Bi2Te1.5S1.5 has a 0.2 eV bandgap. For AgPbBiTe3, the bandgap is 0.28 eV. For SiBiTe3, the bandgap is about 0.25 eV. Consider Bi4BrI3O4, which has a bandgap of about 1.78 eV.